Take the gap of Sr2GaO3CuSe to be 1.86 eV. Take the gap of Na4MgSi2Se6 to be around 2.85 eV.